formula	longitudinal speed of sound (experimental) [km/s]
AgInTe2 (I-42d, at room temperature, by ultrasonic pulse-echo, on a polycrystal)	3.12
PbS (Fm-3m, from the elastic moduli and density)	3.65